Some typical values of the band gap are 1.88 eV for Sr2InO3CuSe, 3.3 eV for Sr0.95Ti0.995Cu0.005O3, 1.34 eV for Ho4O4Se3 and 2.5 eV for Ag2CO3.